The band gap of B₄Rh₄Th is 0 eV, as it is metallic. The conduction band of KZn₂BO₃Cl₂ lies around 6.39 eV above its valence band.